LuNiBC is a metal ($E_g$ = 0 eV).

Cu3Au is metallic, so its gap is 0 eV.

The gap is 3.06 eV in CsCdAuS2, against 0.6 eV in gold monoselenide (AuSe).

The gap of BaAu2S2 is around 2.49 eV.

Take the gap of Tl2Au4S3 to be 1.63 eV.